CsSn0.66Ge0.34Br3 has a 1.9 eV gap. For CsBi2, the gap is zero. The valence and conduction bands of Cs4PbBr6 are separated by 3.9 eV. How wide is the gap in CsAu? It's about 2.5 eV.